SnMo₆S₆Se₂ has a bandgap of 0 eV. It is a metal. BaSe₃ is known to have a bandgap of approximately 1.6 eV. AgBiSeO and Li₅GaSe₄ have bandgaps of 0.95 and 3.2 eV, respectively. ZnSe has a bandgap of about 2.7 eV. TaSe₂ has no bandgap: it is a metal. Zn0.33Cd0.67Se exhibits a bandgap of around 1.99 eV. Tl₃AsSe₃ is a semiconductor with a bandgap of 1.3 eV. PbTe0.65Se0.35 and NaH₃(SeO₃)₂ have bandgaps of 0.3 and 4.95 eV, respectively.